Ce3Cl(SiS4)2 is known to have a bandgap of 2.77 eV. How wide is the bandgap in Cu2BaSnSe2S2? It's about 1.63 eV. BaAu2S2 possesses a bandgap of around 2.49 eV. The valence and conduction bands of palladium monosulfide (PdS) are separated by approximately 1.6 eV. The bandgap of La3GaS5O is 2.3 eV. E_g(Na6Cd7S10) = 2.62 eV.